Some typical values of the forbidden gap are 3.6 eV for Gd₂SeO₂ and 1.2 eV for Gd1.05Sc0.95Se3.